Reported measurements

- K5CeCo2N12O24 (Pn-3): unit cell (lab-measured) a = 10.49 Å, 13.12 Å³ per atom
- WSe2 (P63/mmc, 2H hexagonal): unit cell (lab-measured) a = 3.282 Å, c = 12.96 Å
- KC2N3 (P21/c): unit cell (lab-measured) 15.18 Å³ per atom
- KTh2Se6 (Immm, powder, 298 K): unit cell (lab-measured) a = 4.19 Å, b = 5.634 Å, c = 21.86 Å
- K3Sb (Fm-3m): unit cell (lab-measured) a = 8.49 Å
- Cd2HfF8(H2O)6 (C2/c, 301 K): unit cell (lab-measured) a = 11.435 Å, b = 8.199 Å, c = 12.771 Å
- KNa2 (P63/mmc): unit cell (lab-measured) a = 7.49 Å, c = 12.29 Å
- K2SbF5 (P21/c): unit cell (lab-measured) 17.11 Å³ per atom
- Mg0.880Fe0.106Si1.007O3 (Pnma): unit cell (lab-measured) c = 4.792 Å
- Sm0.67Y0.33S (Fm-3m, rock salt (NaCl type), gold phase, 300 K): unit cell (lab-measured) a = 5.692 Å
- PbS (Fm-3m): unit cell (lab-measured) a = 5.936 Å, 26.15 Å³ per atom
- BaGdCuTe3 (Cmcm, 100.15 K): unit cell (lab-measured) a = 4.42 Å, b = 14.693 Å, c = 11.36 Å